| Material | Bandgap (eV) |
|---|---|
| SrPd₃O₄ | 0.22 |
| Rh₄Sn₁₃Sr₃ | 0 |
| Ba1.25Sr0.75ZnWO6 | 3.34 |
| SrGe₃ | 0 |
| SrTmCuS₃ | 2.57 |
| Sr₂V₂Se₃O₁₃ | 2.96 |
| distrontium titanate (Sr₂TiO₄) | 3.52 |
| distrontium cuprate (Sr₂CuO₃) | 1.5 |
| SrAlSi | 0 |
| SrNb₂V₂O₁₁ | 2.01 |